silver bismuth selenide (AgBiSe₂)
Gap: 0.6 eV

scandium(III) selenide (Sc₂Se₃)
Gap: 2.13 eV

CsCdSmSe₃
Gap: 2.47 eV

Rb₂Ag₂GeSe₄
Gap: 1.83 eV

Cu₂CeSe₃
Gap: 0.22 eV

AgBi(PSe₃)₂
Gap: 1.4 eV